The band gap of Ta₃Ir is 0 eV, as it is metallic. For Ir, the band gap is zero. It takes 0.26 eV to lift an electron across the band gap of La₂CoIrO₆. IrGe is a metallic conductor, and has no band gap. For IrAsSb, the band gap is about 0.4 eV. Ba₃Ir₄Ge₁₆ has a band gap of 0 eV. It is a metal.